The conduction band of strontium stannate lies 4.16 eV above its valence band. Strontium indium oxide (SrIn2O4) possesses a bandgap of 3.6 eV. With a bandgap of 3.73 eV, SrGe2O3S2 is a wide-gap material. The accepted value for the bandgap of Sr2GaSbO6 is 3.83 eV.